(K3I)SmB12(GaS4)3 possesses a forbidden gap of around 2.35 eV.

LaRh3B is a metallic conductor, and has no forbidden gap.